Band-gap energy
- Pb2.8SBr1.8I1.9: 2.29 eV
- La₂C₂I₂: 0 eV